Some typical values of the band gap are 4.9 eV for gadolinium stannate (Gd₂Sn₂O₇), 0 eV for HfNi₂Sn, 3.76 eV for Sn0.97Ni0.03O2, 0 eV for Pd₂SnTm, 1.71 eV for SnS1.25Se0.75, 1.17 eV for cadmium tin diphosphide, 0 eV for Sn₄Ir, 1.05 eV for PbSnS₃, 3.32 eV for Cs2SnI0.43Cl5.57 and 1.7 eV for SnWO₄ (α).